Reported measurements

formula	unit cell (experimental)
Tl2KMoF6 (Fm-3m, powder)	a = 8.97 Å
Tb4Ti(SeO)4 (C2/m, powder, 295 K)	b = 3.741 Å
C10H8CuN2O2S2 (P-1, 150 K)	10.94 Å³ per atom
Fe1.969P0.0187O3 (R-3c)	a = 5.035 Å, c = 13.756 Å
SiO2 (C2/c)	17.22 Å³ per atom
U3Tl2I4O20 (P-1)	16.78 Å³ per atom
MgSO4 (Cmcm, 300 K)	a = 5.175 Å, b = 7.876 Å, c = 6.495 Å, 11.03 Å³ per atom
Cs2PuO2Cl4 (C2/m, 100 K)	a = 11.785 Å, b = 7.693 Å, c = 5.729 Å
MnZn2SiH2O6 (P21/c)	10.60 Å³ per atom
Sr2Cr2AsO3 (P4/nmm, powder, Sr2GaO3CuS type, 300 K)	a = 3.91 Å, c = 16.054 Å
ScNi4Sn (F-43m)	a = 6.897 Å, 13.67 Å³ per atom
Nd3NiGaS7 (P63, powder)	a = 9.809 Å
GdNiIn2 (Cmcm)	a = 4.335 Å, b = 10.452 Å, c = 7.327 Å
GdNiSn (Pnma, polycrystal)	c = 7.677 Å
VP2O7 (I-42d)	a = 10.99 Å, c = 4.258 Å, 12.86 Å³ per atom
ZnH12C4N2Cl4 (P212121, 120 K)	a = 8.231 Å, b = 11.085 Å, c = 11.844 Å, 11.75 Å³ per atom
Na2BeF4 (P21/c)	12.51 Å³ per atom
CoF3 (R-3c)	a = 5.035 Å, c = 13.219 Å, 12.09 Å³ per atom
Ho4Ti(SeO)4 (C2/m, powder, 295 K)	b = 3.703 Å
Sm3Sn13Rh4 (Pm-3n)	a = 9.656 Å, 22.51 Å³ per atom
ScAgP2S6 (P-31c)	a = 6.174 Å, c = 12.897 Å, 21.28 Å³ per atom
Ca2AsI (R-3m)	a = 4.397 Å
Nb10Se40I3 (P4/mcc, 300 K)	a = 9.464 Å, c = 31.906 Å, 26.96 Å³ per atom
CsNdS2 (R-3m)	a = 4.19 Å, c = 23.926 Å
Ti5TlSe8 (C2/m)	a = 18.773 Å, b = 3.583 Å, c = 9.107 Å
Li3Cu2O4 (C2/m)	9.74 Å³ per atom
Cu (Fm-3m)	a = 3.583 Å, 11.50 Å³ per atom
LiUF6 (R-3, 100 K)	a = 5.19 Å
Ba4Ga4SnSe12 (P-421c, 153 K)	a = 13.607 Å, c = 6.51 Å, 28.69 Å³ per atom
Se (P21/c)	30.28 Å³ per atom
TlYbS2 (P63/mmc, hexagonal beta-RbScO2 type, 273 K)	a = 3.945 Å, c = 15.277 Å
KSb2 (C2/m, 120 K)	a = 14.055 Å, b = 4.233 Å, c = 7.053 Å